Li₂GeTeO₆ possesses a band gap of approximately 4.65 eV.

For Li0.031Ni0.969O, the band gap is 3.84 eV.

The band gap in NaLiZnS₂ amounts to 3.41 eV.

The band gap of Li₂BaSnSe₄ is 2.18 eV.

Consider Li₂BaSnS₄, which has a band gap of around 3.07 eV.

LiMgN has a band gap of around 3.3 eV.